Measured properties

formula, source, magnetic order
"Sr2YRuO6 (P21/c, monoclinic double perovskite P21/n)", measured, antiferromagnetic
"Co2P2Sm (I4/mmm, of the Co moments, for Co)", measured, antiferromagnetic
"Ni12P7Tb2 (P-6, of the Tb moments, in a collinear pattern, by neutron diffraction, on a powder, at low temperature, for Tb)", measured, antiferromagnetic
"RbMnBi (P4/nmm, in a pattern that doubles the cell along c, by neutron diffraction)", measured, antiferromagnetic
"ReCl5 (P21/c, down to 2 K, by magnetic susceptibility and specific heat)", measured, antiferromagnetic
"LuFe4Al8 (I4/mmm, by magnetic measurements)", measured, antiferromagnetic
"Mn23Tm6 (Fm-3m, from the saturation moment)", measured, ferrimagnetic
"CrGa2Sb2 (Iba2, ceramic, orthorhombic Iba2)", measured, ferromagnetic
"YbSnAu (Imm2, by magnetic susceptibility)", measured, none
"EuNiO3 (P21/c, powder, monoclinic distorted perovskite P21/n)", measured, antiferromagnetic
"BaCoO3 (P63/mmc, with ferromagnetic chains, k = (1/3, 1/3, 0), by neutron diffraction, on a powder)", measured, antiferromagnetic
"CePt3B (P4mm, probably canted, with weak ferromagnetism, down to 1.8 K, by magnetic susceptibility, on a polycrystal)", measured, antiferromagnetic
V4O7 (P-1), measured, antiferromagnetic
"CrBr3 (R-3, powder, rhombohedral layered)", measured, ferromagnetic
Np (Pnma), measured, none
"Ba2Mn3Sb2O2 (I4/mmm, tetragonal layered 2322-type, 100 K)", measured, antiferromagnetic